Some typical values of the forbidden gap are 0 eV for Ta3Au and 1.8 eV for K7TaAs4.